NbN is a metallic conductor, and has no energy gap. ZrN has no energy gap: it is a metal.